Values from experiment

composition	value (measured) [cm K/W]
GaP (F-43m, 295 K): Bowing parameter C of the room-temperature thermal resistivity W = 1/kappa of GaP1-xAsx, in W = (1-x)W(GaP) + xW(GaAs) + x(x-1)C, with kappa(GaP) = 0.77 and kappa(GaAs) = 0.44 W/(cm K). In this convention negative C means that mixing As and P raises the resistivity above the linear mean, and so lowers the conductivity. Derived from measured conductivities	-21.6